Measured properties

composition, source, Debye temperature [K]
"GaSb (F-43m, elastic)", lab-measured, 269.4
"SnSe2 (P-3m1, powder, 1T, CdI2-type, calorimetric)", lab-measured, 180
"UIr2 (Fd-3m, polycrystal, calorimetric)", lab-measured, 227
"SrRh2 (Fd-3m, calorimetric)", lab-measured, 237
"LaRu2B2 (F222, ceramic, LaRu2B2-type orthorhombic, calorimetric)", lab-measured, 343
"PbTe (Fm-3m, rock salt, elastic, 0 K)", lab-measured, 176.7
"NiBi3 (Pnma, orthorhombic Pnma, calorimetric)", lab-measured, 144
"La3Co4Sn13 (Pm-3n, ceramic, cubic skutterudite-related (Remeika phase), calorimetric)", lab-measured, 268
"Nb0.62Mo0.38 (Im-3m, calorimetric)", lab-measured, 325
"Hf3Ta2 (Im-3m, calorimetric)", lab-measured, 158.7
"MnBi (P63/mmc, calorimetric)", lab-measured, 160
"SrAl0.8Ga0.2Ge (P-6m2, calorimetric)", lab-measured, 293